MnAl2O4 (Fd-3m, 296 K): Fraction of tetrahedral Mn sites occupied by Al (Al-on-Mn antisites, matched by as many Mn on octahedral Al sites; 0 is the ideal normal spinel) in a stoichiometric crystal cooled slowly to 900 °C and then quickly to room temperature | measured | value 0.1 atoms per formula unit